{"formula": "Pr2MgGe2 (P4/mbm)", "source": "measured", "unit cell": "a = 7.457 Å, c = 4.392 Å, 24.42 Å³ per atom"}
{"formula": "CsCuPSe3 (P21/c, 296 K)", "source": "measured", "unit cell": "a = 9.958 Å, b = 13.067 Å, c = 10.73 Å"}
{"formula": "SrTiGeO5 (P21/c, powder, 298 K)", "source": "measured", "unit cell": "a = 6.785 Å"}
{"formula": "UGa2 (P6/mmm)", "source": "measured", "unit cell": "a = 4.21 Å, c = 4.01 Å, 20.52 Å³ per atom"}
{"formula": "H3CN2O (C2/c, 295 K)", "source": "measured", "unit cell": "8.69 Å³ per atom"}
{"formula": "YNbO4 (C2/c, powder)", "source": "measured", "unit cell": "b = 10.946 Å, c = 5.297 Å"}
{"formula": "Pr4In21Pd10 (C2/m)", "source": "measured", "unit cell": "20.92 Å³ per atom"}
{"formula": "Ce6Mg23P (Fm-3m, 298 K)", "source": "measured", "unit cell": "a = 14.552 Å, 25.68 Å³ per atom"}